| Compound | Eg (eV) |
|---|---|
| dicalcium plumbide | 0.46 |
| Pb0.8Sn0.2Te | 0.2 |
| Pb2V3Se5O18 | 3.14 |
| Sr0.25Pb1.75GeSe4 | 1.45 |